The bandgap in Cs2Te amounts to 3.3 eV.

For Ge8Sb2Te11, E_g = 0.58 eV.

Zn2Te3O8 is characterized by a bandgap of 3.75 eV.

Ta4Pd3Te16 is a metal (E_g = 0 eV).

Rh3Te4 is a metal, with no bandgap.

For PbBi4Te7, E_g = 0.2 eV.